La2CuSbS5
Bandgap: 2.06 eV

SbSn
Bandgap: 0 eV

RhAsSb
Bandgap: 0.4 eV

Sb4Cl2O5
Bandgap: 3.4 eV